Experimental results

composition	value (lab-measured) [degrees C]
CuInSe2 (I-42d, powder): Cu/In order-disorder temperature: tetragonal chalcopyrite with Cu and In on distinct sites below it, cubic sphalerite with Cu and In disordered above it	808
SnTe (Fm-3m, powder): Temperature (±10 °C) of the ferroelectric-type structural transition, rhombohedral below and cubic rock salt above, in SnTe with 75% of the Sn replaced by Ge	230
BaTiO3 (Pm-3m): Ferroelectric Curie temperature (cubic paraelectric above, tetragonal ferroelectric below) of BaTiO3 with 1.7% of the Ti replaced by Zr; it falls as Zr is added	127.9
HgS (P3221, powder): Temperature of the reversible structural transition from cinnabar (stable below) to zinc-blende HgS (metacinnabar, stable above) in pure HgS at about one atmosphere (uncertainty 2 degrees)	344